BaSrZnWO6 exhibits a gap of 3.5 eV. The valence and conduction bands of Sr0.95La0.05TiO3 are separated by approximately 3.02 eV. Fe2TiO4 is known to have a gap of 2.12 eV. La3Ir3O11's gap is 0.06 eV.